Reported measurements

Measurements on MgAl2Cu (Cmcm) yield a unit cell of a = 4.012 Å, b = 9.265 Å, c = 7.124 Å, 16.55 Å³ per atom.